Lithium metatantalate (LiTaO3) (E_g = 4.7 eV) is a wide-gap material. What is the band gap of tantalum diselenide? It has none, as it is a metal. For Ta4Pd3Te16, the band gap is zero. For TaGeSi, the band gap is zero. Consider Sr2TaInO6, which has a band gap of 3.84 eV. How wide is the band gap in lithium orthotantalate (Li3TaO4)? It's 4.65 eV.